BaSi2O2N2 is characterized by a band gap of 6.6 eV.

Thorium nitride fluoride (ThNF) is a semiconductor. Its band gap is around 3.0 eV.

$E_g$(Zr3N4 (I-43d)) = 1.6 eV.

With a band gap of approximately 3.27 eV, CdHgC4(SN)4 is a wide-gap material.

The band gap of Mn2As4H32S16N8 (2.31 eV) is narrower than that of magnesium silicon nitride (MgSiN2) (5.6 eV).

Nb4N3 is a metal, with no band gap.

Hafnium nitride chloride (HfNCl) and Zn2PN3 have band gaps of 3.5 and 3.7 eV, respectively.

What is the band gap of LaPtBN? It has none, as it is a metal.